Cs₄GeP₄Se₁₂
Energy gap: 2.0 eV

WP₂
Energy gap: 0 eV

CaPt₃P
Energy gap: 0 eV

NH₄H₂PO₄
Energy gap: 6.8 eV

Na₃In₂P₃
Energy gap: 1.27 eV

Al0.44In0.56P
Energy gap: 2.33 eV